Forbidden gap
- Hg(CNO)2: 4.4 eV
- MgSnN2: 2.3 eV
- Zn3WN4: 4.0 eV
- Na3PS4: 4.05 eV